The bandgap of Y4S3(Si2O7) is 3.6 eV. Consider CeO2, which has a bandgap of about 3.2 eV. It takes 1.3 eV to lift an electron across the bandgap of BiRhO3. The accepted value for the bandgap of Bi2MoO6 is about 2.7 eV. Take the bandgap of Ba3SiO to be about 0.62 eV. The valence and conduction bands of As2O3 are separated by approximately 4.0 eV. K4Nb6O17 is known to have a bandgap of around 3.3 eV. Eg(YCuOSe) = 2.58 eV. Pb2V2Se2O11 is known to have a bandgap of about 2.39 eV. Ti0.95Sb0.05O2 is known to have a bandgap of 3.1 eV.